Table 2. Band gap of some solids
Material	Eg (eV)
Sb4Br2O5	3.4
NaSc(SeO3)2	5.5
silicon dioxide (SiO2)	9.0
copper cobaltite	1.38